Table 1. Forbidden gap of some solids
Material	E_g (eV)
Cs₂AgTlCl₆	1.96
Cs₂BiAgCl₆	2.77
strontium dichloride (SrCl₂)	7.5
cesium hexachlorouranate(IV) (Cs₂UCl₆)	3.17
Pb₂Pd(SeO₃)₂Cl₂	1.96
CsSnCl0.3Br2.7	1.87